Experimental results

compound	unit cell (experimental)
HgTe (F-43m)	a = 6.453 Å
PbBi2Te4 (R-3m)	a = 4.436 Å, c = 41.636 Å
H11C6SN2ClO (Pca21, 294 K)	a = 14.879 Å, b = 8.921 Å, c = 7.284 Å, 10.99 Å³ per atom
TaH4C3N2F6 (P21/c, 223 K)	11.67 Å³ per atom
C7H9NO (Pc, 105 K)	8.97 Å³ per atom
Sb2AsS2 (C2/m)	24.04 Å³ per atom
Zr0.9869Ba0.0131O2 (P42/nmc, nanostructure, 295 K)	a = 3.616 Å, c = 5.175 Å
As (R-3m)	a = 3.762 Å, c = 10.542 Å, 21.53 Å³ per atom
Ba3Sn2P4 (P21)	30.63 Å³ per atom
Sb1.59Cr0.41Te3 (R-3m, film)	c = 30.177 Å
EuMg3SiN4 (I41/a, 293 K)	a = 11.511 Å, c = 13.552 Å, 12.47 Å³ per atom
NaAs3H2O9 (P-1)	a = 7.167 Å, b = 7.575 Å, c = 7.85 Å
PWO5 (Pna21)	a = 11.174 Å, b = 6.55 Å, c = 5.228 Å, 13.67 Å³ per atom
Cs2HgPdCl6 (I4/mmm)	a = 7.432 Å, c = 10.874 Å
TlNi2Se2 (I4/mmm)	a = 3.866 Å, c = 13.41 Å, 20.04 Å³ per atom
Ca0.3Zr0.3Dy1.4Ti2O7 (Fd-3m, cubic pyrochlore)	a = 10.107 Å
SmFeSb3 (Pbcm, 298 K)	a = 12.549 Å, b = 6.144 Å, c = 12.091 Å, 23.31 Å³ per atom
RbUSO6F (Pca21)	a = 25.393 Å, b = 6.735 Å, c = 11.496 Å, 16.38 Å³ per atom
Co2Si (Pnma)	a = 4.918 Å, b = 3.738 Å, c = 7.109 Å, 10.89 Å³ per atom
H10PdC3N2Cl2O (P21/c, 293 K)	10.22 Å³ per atom
GdNi2 (Fd-3m, polycrystal)	a = 7.213 Å
LaCo2B2 (I4/mmm, powder)	a = 3.616 Å, c = 10.215 Å
C7H11ClN2O2S (P-1, 100 K)	10.19 Å³ per atom
Sm2O3 (Ia-3)	a = 10.915 Å, 16.25 Å³ per atom